| Compound | $E_g$ (eV) |
|---|---|
| Zn0.83Cd0.17Se | 2.49 |
| Pb2Pd(SeO3)2Cl2 | 1.96 |
| GeS0.15Se0.85 | 1.21 |
| LiGaGe2Se6 | 2.64 |
| CuGaSSe | 2.08 |
| Tl2In2SeS3 | 2.19 |